Pb0.8Sn0.2S
Gap: 1.22 eV

CoSn
Gap: 0 eV

Pd2Sn
Gap: 0 eV

TlGaSn2Se6
Gap: 1.86 eV